The energy gap in PuS amounts to about 0.24 eV.

Pu3S4 is characterized by an energy gap of about 0.5 eV.

What is the energy gap of PuRh3? It has none, as it is a metal.

With an energy gap of 0.65 eV, Pu2TeO2 is a semiconductor.

PuGa3 is a metal ($E_g$ = 0 eV).

PtSbS is a metal ($E_g$ = 0 eV).